Sb2PbO6 has a 3.54 eV band gap. Cs3Bi0.4Sb1.6Br9 is a semiconductor. Its band gap is 2.47 eV.